PdRhO2 has a band gap of 0 eV. It is a metal.

For palladium antimonide, the band gap is zero.